{"formula": "BaFe2O4 (Cmc21)", "source": "measured", "unit cell": "a = 8.45 Å, b = 19.04 Å, c = 5.38 Å, 15.5 Å³ per atom"}
{"formula": "ScH2 (Fm-3m, film, 100 nm)", "source": "measured", "unit cell": "a = 4.77 Å"}
{"formula": "ScAlO3 (Pnma, 293 K)", "source": "measured", "unit cell": "a = 5.23 Å, b = 7.2 Å, c = 4.94 Å, 9.3 Å³ per atom"}
{"formula": "Li5OsO6 (C2/m, powder, ordered rock salt, monoclinic, 300 K)", "source": "measured", "unit cell": "a = 5.05 Å, b = 8.78 Å, c = 5.01 Å"}
{"formula": "Zn2CuAs2O8 (P-1)", "source": "measured", "unit cell": "12.1 Å³ per atom"}
{"formula": "C3H2Se (P21/c, 200 K)", "source": "measured", "unit cell": "14.9 Å³ per atom"}
{"formula": "GdSiRu (P4/nmm)", "source": "measured", "unit cell": "a = 4.17 Å, c = 6.59 Å, 19.1 Å³ per atom"}
{"formula": "Mn0.25Co0.75PS3 (C2/m)", "source": "measured", "unit cell": "a = 5.93 Å, b = 10.29 Å, c = 6.69 Å"}
{"formula": "H12PtC6N4Cl2 (P-1, 100 K)", "source": "measured", "unit cell": "11.1 Å³ per atom"}
{"formula": "Tm4NiMg (F-43m)", "source": "measured", "unit cell": "a = 13.43 Å"}
{"formula": "LaNi0.6Fe0.4O3 (R-3c, rhombohedral perovskite, hexagonal setting)", "source": "measured", "unit cell": "a = 5.51 Å, c = 13.25 Å"}
{"formula": "C6H5O2N5 (P21/c, 294 K)", "source": "measured", "unit cell": "9.5 Å³ per atom"}
{"formula": "MoH12PdN4O4 (I41/amd)", "source": "measured", "unit cell": "a = 7.46 Å, c = 15.56 Å, 9.8 Å³ per atom"}
{"formula": "Bi8Se9 (R-3m, powder)", "source": "measured", "unit cell": "a = 4.22 Å, c = 97.1 Å"}
{"formula": "BaSbAu (P63/mmc, 293 K)", "source": "measured", "unit cell": "a = 4.75 Å, c = 9.31 Å, 30.3 Å³ per atom"}
{"formula": "Mo2TiAlC2 (P63/mmc, powder)", "source": "measured", "unit cell": "a = 3 Å, c = 18.66 Å"}
{"formula": "BaCu2GeS4 (P31)", "source": "measured", "unit cell": "a = 6.21 Å, c = 15.53 Å, 21.7 Å³ per atom"}
{"formula": "UWC2 (Pnma)", "source": "measured", "unit cell": "a = 5.63 Å, b = 3.25 Å, c = 10.97 Å"}
{"formula": "VCu3Te4 (P-43m, powder)", "source": "measured", "unit cell": "a = 5.86 Å"}
{"formula": "Tm3Cu4Ge4 (Immm)", "source": "measured", "unit cell": "a = 4.14 Å, b = 6.6 Å, c = 13.74 Å, 17.1 Å³ per atom"}
{"formula": "NaGdS2 (R-3m, powder)", "source": "measured", "unit cell": "a = 4.02 Å, c = 19.96 Å"}
{"formula": "In5Bi3 (I4/mcm, powder)", "source": "measured", "unit cell": "a = 8.54 Å, c = 12.68 Å"}
{"formula": "Ba2Ge (Pnma)", "source": "measured", "unit cell": "a = 8.38 Å, b = 5.48 Å, c = 10.04 Å, 38.4 Å³ per atom"}
{"formula": "LaFe4Sb12 (Im-3)", "source": "measured", "unit cell": "a = 9.14 Å"}